compound & method & optical gap [eV] \\
\hline
LiNbO3 (R3c, film, hexagonal LiNbO3, UV-visible absorption) & experiment & 4.0 \\
TlPbI3 (Cmcm, at an unstated temperature, by optical absorption, on a single crystal) & experiment & 2.2 \\
Zr2SN2 (P63/mmc, film, 99 nm, ellipsometry) & experiment & 2.9 \\
InN (F-43m, film, spectroscopic ellipsometry) & experiment & 0.9 \\